Cs2Mo12Se14 has no forbidden gap: it is a metal.

Another example is RbCuZrSe3, with a forbidden gap of 0.95 eV.